Forbidden gap
- CaFeOS: 1.43 eV
- CaSnO₃: 4.4 eV
- Ca₂PbO₄: 2.94 eV
- Ca₃Al₂Ge₃O₁₂: 6.0 eV
- CaCd₂P₂: 1.58 eV
- CaAs₃: 0.17 eV
- CaAlSi: 0 eV
- Ca₂Cu₆P₅: 0 eV
- CaO: 7.0 eV
- Cd₄GeSe₆: 1.77 eV